The band gap of TlSbP2Se6 is around 1.68 eV.

For Tl2Ge2Se5, Eg = 2.0 eV.

Thallium antimony sulfide (Eg = 1.56 eV) is a semiconductor.

Tl5Te3 is a metallic conductor, and has no band gap.

Consider SrLa2Ti3O10, which has a band gap of approximately 3.14 eV.

The conduction band of La4Ti3O12 lies 3.9 eV above its valence band.